Laboratory data

Tl (P63/mmc) | measured | shear modulus 5.3 GPa
ThO2 (Fm-3m, 298 K) | measured | shear modulus 97.2 GPa
MgSiO3 (Pnma) | measured | shear modulus 177 GPa
AlHO2 (Pnma, by Brillouin spectroscopy, on a single crystal) | measured | shear modulus 117.2 GPa
Mg2Si (Fm-3m) | measured | shear modulus 47.6 GPa
Cu2Ga0.07Ge0.93Se3 (Imm2, 295 K) | measured | shear modulus 20 GPa
ReB2 (P63/mmc, polycrystal, 300 K) | measured | shear modulus 276 GPa
FeCoNi (Fm-3m) | measured | shear modulus 65 GPa
Mg2Si0.3Sn0.6925Bi0.0075 (Fm-3m, doped, cubic antifluorite, 300 K) | measured | shear modulus 32.7 GPa
Zn0.74Fe0.18Mg0.08Al1.99O4 (Fd-3m) | measured | shear modulus 104 GPa
Li0.9Mg0.1 (Im-3m, 298 K) | measured | shear modulus 5.6 GPa
SrF2 (Fm-3m, 298 K) | measured | shear modulus 35 GPa
Gd (P63/mmc, polycrystal, 300 K) | measured | shear modulus 22.2 GPa
MgO (Fm-3m, rock salt, 300 K) | measured | shear modulus 130.3 GPa